The band gap in LiAlSe2 amounts to about 3.6 eV. LaAl3Pd2 is metallic, so its band gap is 0 eV. Er2Al3Si2 has a band gap of 0 eV. It is a metal. With a band gap of 0.18 eV, Al2(FeSi)3 is a narrow-gap material.